The band gap of Cu0.88Ag0.1InTe2 is 0.96 eV. What is the band gap of copper? It has none, as it is a metal. CuYO₂ has a 3.5 eV band gap. Take the band gap of CuBS₂ to be around 3.61 eV. CsCuTeS₃ has a 2.15 eV band gap. Cu3NbS3.2Se0.8 has a band gap of 2.43 eV.